{"formula": "Cu0.4Zn0.6SeO3 (Pnma, 295 K)", "source": "experimental", "unit cell": "a = 5.9 Å, b = 7.59 Å, c = 5.118 Å"}
{"formula": "NiH2SO5 (C2/c, 273 K)", "source": "experimental", "unit cell": "9.52 Å³ per atom"}
{"formula": "CuRh2O4 (I41/amd, powder, tetragonally distorted spinel, 300 K)", "source": "experimental", "unit cell": "a = 6.173 Å, c = 7.897 Å"}
{"formula": "C5H2NS (P-1, 173 K)", "source": "experimental", "unit cell": "12.78 Å³ per atom"}
{"formula": "C3H5ON9 (P-1, 173 K)", "source": "experimental", "unit cell": "10.02 Å³ per atom"}
{"formula": "Sn0.99Co0.01O2 (P42/mnm, nanostructure)", "source": "experimental", "unit cell": "a = 4.736 Å, c = 3.19 Å"}
{"formula": "Ca(FeSb3)4 (Im-3, polycrystal)", "source": "experimental", "unit cell": "a = 9.159 Å"}
{"formula": "Gd2MnCoO6 (P21/c)", "source": "experimental", "unit cell": "b = 5.605 Å"}
{"formula": "CoPH4NO4 (P63, 291 K)", "source": "experimental", "unit cell": "a = 10.721 Å, c = 8.724 Å, 9.87 Å³ per atom"}
{"formula": "PH7N2O4 (P212121)", "source": "experimental", "unit cell": "a = 5.674 Å, b = 7.819 Å, c = 10.634 Å, 8.42 Å³ per atom"}
{"formula": "Co0.5Fe0.5B (Pnma)", "source": "experimental", "unit cell": "a = 5.404 Å, b = 2.98 Å, c = 4.007 Å"}
{"formula": "C16H6F4N2O2 (P21/c, 100 K)", "source": "experimental", "unit cell": "a = 12.708 Å, b = 4.634 Å, c = 11.596 Å"}
{"formula": "SrB2Ir2 (Fddd)", "source": "experimental", "unit cell": "a = 6.027 Å, b = 9.404 Å, c = 10.723 Å, 15.19 Å³ per atom"}
{"formula": "KNO3 (Cmc21, 293 K)", "source": "experimental", "unit cell": "a = 10.825 Å, b = 18.351 Å, c = 6.435 Å, 15.98 Å³ per atom"}
{"formula": "CaMgSi (Pnma)", "source": "experimental", "unit cell": "a = 7.482 Å, b = 4.432 Å, c = 8.313 Å"}
{"formula": "Cu2Sb (P4/nmm, powder, 295 K)", "source": "experimental", "unit cell": "a = 4.001 Å, c = 6.103 Å"}
{"formula": "Mn0.8Fe0.2NiGe (P63/mmc, 300 K)", "source": "experimental", "unit cell": "a = 4.071 Å, c = 5.309 Å"}
{"formula": "C10H15N3O8 (P1, 291 K)", "source": "experimental", "unit cell": "a = 5.371 Å, b = 7.637 Å, c = 8.46 Å"}
{"formula": "MnTe (P63/mmc, polycrystal, 290 K)", "source": "experimental", "unit cell": "a = 4.138 Å, c = 6.705 Å"}
{"formula": "Fe0.96Os0.04Si (P213, doped, cubic B20, 300 K)", "source": "experimental", "unit cell": "a = 4.497 Å"}
{"formula": "OsS2 (Pa-3)", "source": "experimental", "unit cell": "a = 5.619 Å, 14.79 Å³ per atom"}
{"formula": "Ag2BiO3 (Pnn2)", "source": "experimental", "unit cell": "a = 5.983 Å, b = 6.324 Å, c = 9.576 Å, 15.10 Å³ per atom"}
{"formula": "Cs2InAgCl6 (Fm-3m, 213 K)", "source": "experimental", "unit cell": "a = 10.469 Å, 28.68 Å³ per atom"}
{"formula": "Ga2O3 (C2/m, doped, beta, monoclinic)", "source": "experimental", "unit cell": "a = 12.23 Å"}
{"formula": "Li0.9Sc0.9Zr0.1O2 (I41/amd)", "source": "experimental", "unit cell": "a = 4.18 Å, c = 9.419 Å"}
{"formula": "LiErO2 (P21/c)", "source": "experimental", "unit cell": "12.66 Å³ per atom"}
{"formula": "Ba0.59Sr0.41Si2 (Pnma)", "source": "experimental", "unit cell": "a = 8.747 Å, b = 6.628 Å, c = 11.355 Å"}
{"formula": "LaVGe3 (P63/mmc, polycrystal)", "source": "experimental", "unit cell": "a = 6.259 Å, c = 5.699 Å"}
{"formula": "As2S3 (P-1)", "source": "experimental", "unit cell": "24.42 Å³ per atom"}
{"formula": "AgReO4 (I41/a, powder)", "source": "experimental", "unit cell": "a = 5.366 Å, c = 11.845 Å"}
{"formula": "Tb2CoGe2 (C2/m, polycrystal)", "source": "experimental", "unit cell": "a = 10.528 Å, b = 4.206 Å, c = 10.189 Å"}
{"formula": "TiAu (Pmma, polycrystal, 300 K)", "source": "experimental", "unit cell": "a = 4.632 Å, b = 2.949 Å, c = 4.886 Å"}